Values from experiment

Eu4Br6O (P63mc) was studied experimentally, and its unit cell equals a = 9.82 Å.
Cd0.39Zn0.61S (P63mc, 190 nm) was studied experimentally, and its unit cell equals a = 3.973 Å.
As measured, Hf0.5Zr0.5NiSn (F-43m, half-Heusler) is found to have a unit cell of a = 6.093 Å.
TlMnF3 (Pm-3m, powder, 293 K) was studied experimentally, and its unit cell equals a = 4.253 Å.